Table 4. Band-gap energy of some solids
Material	Eg (eV)
EuZrS₃	1.09
SrTmCuS₃	2.57
GaS	2.5
CsBiGeS₄	2.28
Bi1.1Sb0.9Te2S	0.36
AgLaSiS₄ (P21/c)	3.33